Al0.9In1.1Se3
Band gap: 2.3 eV

Zn₃In₂S₆
Band gap: 2.81 eV

Ce₃PdIn₁₁
Band gap: 0 eV

CdAlInS₄
Band gap: 3.2 eV

In₃Sn
Band gap: 0 eV

BaSrInO₃F
Band gap: 4.08 eV